For Te2Pd, the bandgap is zero.

Ytterbium monotelluride possesses a bandgap of about 1.8 eV.

K2Cd2Te3 possesses a bandgap of 1.93 eV.

What is the bandgap of cobalt ditelluride (CoTe2)? It has none, as it is a metal.

Consider AuTeI, which has a bandgap of 0.9 eV.

The conduction band of GeBi4Te7 lies 0.21 eV above its valence band.